NdCrO₃ has a wider bandgap (3.1 eV) than NdFeO₃ (2.06 eV).

What is the bandgap of CsNdTa₂O₇? It is 4.4 eV.

Nd₂O₃ is a wide-gap material whose bandgap is 4.6 eV.

For Nd₃WO₆Cl₃, the bandgap is 3.66 eV.

It takes 2.65 eV to lift an electron across the bandgap of Nd₂S₃.

Nb₂PdSe₅ is a metallic conductor, and has no bandgap.

With a bandgap of 2.7 eV, NbCl₅ is a semiconductor.

The accepted value for the bandgap of Ba0.5Sr0.5Nb2O6 is approximately 3.4 eV.

For Sr₅Nb₄O₁₅, E_g = 4.04 eV.